The band gap is 0 eV for PtCoO2, 0 eV for U3Sb4Co3, 0 eV for CoSc, 0.34 eV for CoP2, 1.32 eV for Co0.6Zn0.4Fe2O4, 0 eV for Co2MnSi, 3.35 eV for CoCl2, 0 eV for LaCo2AsN, 2.96 eV for Li2Co(WO4)2 and 0.43 eV for CoP3.